Cu₃Cd₂In₃S₈'s band gap is approximately 1.43 eV. Going from Y0.667Cu3Ti4O12 to Cu₂CdGeS₄, the band gap rises from 1.8 eV to 2.05 eV. The valence and conduction bands of KCu₃S₂ are separated by around 1.46 eV. CuAlBr₃Cl is a wide-gap material with a band gap of 4.39 eV. Cu₂Lu is metallic, so its band gap is 0 eV.